Energy gap
- MoC0.5: 0 eV
- Mo: 0 eV
- Sr2ZnMoO6: 2.7 eV
- MoB: 0 eV
- BaMo6Se8: 0 eV
- Mo6Te8: 0 eV